Reported measurements

According to lab measurements, SrFe2P4O14 (P-1, 298 K) has a unit cell of 12.15 Å³ per atom.

According to lab measurements, Ag2BiO3 (Pnna) has a unit cell of a = 5.975 Å, b = 6.311 Å, c = 9.563 Å, 15.03 Å³ per atom.

According to lab measurements, LiFeP (P4/nmm, powder) has a unit cell of a = 3.692 Å, c = 6.031 Å.

According to lab measurements, YAlNi0.5Cu0.5 (P-62m, 300 K) has a unit cell of a = 7.059 Å, c = 3.929 Å.

According to lab measurements, TiO2 (P42/mnm, powder, rutile) has a unit cell of a = 4.585 Å, c = 2.956 Å.

According to lab measurements, PuPd3 (Pm-3m) has a unit cell of a = 4.105 Å, 17.29 Å³ per atom.

In the laboratory, MnCo2Al (Fm-3m, polycrystal, 295 K) shows a unit cell of a = 5.765 Å.

According to lab measurements, C10H14N3O8P (P-1, 298 K) has a unit cell of 10.29 Å³ per atom.

According to lab measurements, C17H27NS2 (P-1, 200 K) has a unit cell of 8.89 Å³ per atom.

In the laboratory, CuC3N10H5 (P21/c, 298 K) shows a unit cell of 10.66 Å³ per atom.

In the laboratory, KHCO3 (P21/c) shows a unit cell of 12.78 Å³ per atom.

According to lab measurements, Na2CoPO4F (Pbcn, 298 K) has a unit cell of a = 5.247 Å, b = 13.795 Å, c = 11.689 Å, 11.75 Å³ per atom.